The band gap is 1.38 eV in In2FeS4, against 1.2 eV in OsSbS. For Cu2CdGeS0.8Se3.2, the band gap is 1.45 eV. Consider GeS, which has a band gap of 1.65 eV. The accepted value for the band gap of Li2PbSiS4 is 2.51 eV. AgHgAsS3 is a semiconductor with a band gap of 1.9 eV.